Consider Ca₂CdTeO₆, which has a bandgap of 3.9 eV. For Cu₃Cd₂In₃S₈, Eg = 1.43 eV. How wide is the bandgap in CdTl₂Se₄? It's 0.84 eV. Cadmium indium sulfide is a semiconductor with a bandgap of about 2.28 eV.